What is the band gap of Ba₂ZnTeO₆? It is approximately 3.52 eV. Ba0.999Eu0.001ClI's band gap is 6.26 eV. Another example is BaSiN₂, with a band gap of 4.1 eV. Ga0.997B0.003Se exhibits a band gap of approximately 1.96 eV. ErIr₄B₄ has a band gap of 0 eV. It is a metal. The conduction band of B (β-rhombohedral) lies about 1.56 eV above its valence band.